Some typical values of the band gap are 0.5 eV for B₆Si, 4.59 eV for Ba₂Cd(BO₂)₆, 8.12 eV for NH₄Be₂BO₃F₂, 0 eV for Mn₂B, 7.52 eV for BaAlBO₃F₂ and 0 eV for Ni₂B.